Cu0.55Ag0.4InTe2
Bandgap: 0.89 eV

Ba2MnO2Ag1.86Se2
Bandgap: 1.18 eV

Ag₃Sb
Bandgap: 0 eV

silver(I) selenite (Ag₂SeO₃)
Bandgap: 3.72 eV